{"formula": "Ti0.8Fe1.2O3 (R-3)", "source": "lab-measured", "unit cell": "a = 5.079 Å, c = 13.985 Å"}
{"formula": "C4H11BNBrF4 (P21/m, 115 K)", "source": "lab-measured", "unit cell": "9.54 Å³ per atom"}
{"formula": "KTmSe2 (R-3m, powder, 295 K)", "source": "lab-measured", "unit cell": "a = 4.135 Å, c = 22.749 Å"}
{"formula": "Dy2Hf2O7 (Fm-3m, 298 K)", "source": "lab-measured", "unit cell": "a = 5.194 Å"}
{"formula": "KCoH3C3O6 (P6322, 293 K)", "source": "lab-measured", "unit cell": "a = 7.012 Å, c = 8.427 Å, 12.82 Å³ per atom"}
{"formula": "Er2Mn2O7 (Fd-3m, powder)", "source": "lab-measured", "unit cell": "a = 9.869 Å"}
{"formula": "SrTi0.97Co0.03O3 (Pm-3m)", "source": "lab-measured", "unit cell": "a = 3.893 Å"}
{"formula": "Ca2AsI (R-3m)", "source": "lab-measured", "unit cell": "a = 4.397 Å, c = 22.29 Å, 31.10 Å³ per atom"}
{"formula": "C4H4O2 (P-1, 226 K)", "source": "lab-measured", "unit cell": "a = 5.067 Å, b = 7.064 Å, c = 7.163 Å"}
{"formula": "CaCo1.469Ni0.391As2 (I4/mmm)", "source": "lab-measured", "unit cell": "a = 4.007 Å, c = 10.178 Å"}
{"formula": "LaYO3 (Pnma, powder)", "source": "lab-measured", "unit cell": "a = 6.086 Å, b = 8.511 Å, c = 5.89 Å"}
{"formula": "Cs2HgCl4 (Pnma, powder, orthorhombic, 300 K)", "source": "lab-measured", "unit cell": "a = 9.82 Å, b = 7.607 Å, c = 13.422 Å"}